Measurements on Mn5As3ClO12 (P63/m, 296 K) yield a unit cell of a = 9.882 Å, c = 6.222 Å, 12.53 Å³ per atom.
By experiment, one obtains for C7H9BrClNO4 (P-1, 298 K) a unit cell of 11.36 Å³ per atom.
By experiment, one obtains for Li3Bi (Fm-3m, powder) a unit cell of a = 6.708 Å.
Measurements on Na0.93Li3.07H8N4 (I-4) yield a unit cell of a = 5.082 Å, c = 11.511 Å.
Measurements on Pb0.962Fe0.482Ta0.487W0.037O3 (Pm-3m) yield a unit cell of a = 4.005 Å.
By experiment, one obtains for RbSnI3 (Pnma) a unit cell of a = 10.184 Å, b = 4.747 Å, c = 17.309 Å, 41.84 Å³ per atom.
Measurements on BaOsO3 (Pm-3m, polycrystal) yield a unit cell of a = 4.026 Å.
Measurements on Cu2SnS3 (Cc, powder) yield a unit cell of a = 6.65 Å, b = 11.53 Å, c = 6.66 Å.
By experiment, one obtains for MgEr2Se4 (Fd-3m, powder, normal cubic spinel, 38 K) a unit cell of a = 11.5 Å.
By experiment, one obtains for LiSnAu (P63/mmc) a unit cell of a = 4.671 Å, c = 6.037 Å, 19.01 Å³ per atom.
By experiment, one obtains for Nd3InN (Pm-3m) a unit cell of a = 4.98 Å, 24.70 Å³ per atom.
Measurements on Mn2PO4F (C2/c) yield a unit cell of 11.92 Å³ per atom.
By experiment, one obtains for Na3AuS2 (R-3c) a unit cell of a = 7.623 Å, c = 16.672 Å, 23.31 Å³ per atom.
By experiment, one obtains for CeRh2As2 (P4/nmm, tetragonal CaBe2Ge2-type, 294 K) a unit cell of a = 4.28 Å, c = 9.862 Å.
By experiment, one obtains for NaNbO3 (Pm-3m) a unit cell of a = 3.94 Å, 12.24 Å³ per atom.
By experiment, one obtains for LaNi4.6Al0.4 (P6/mmm, hexagonal CaCu5-type, 300 K) a unit cell of a = 5.043 Å, c = 4.028 Å.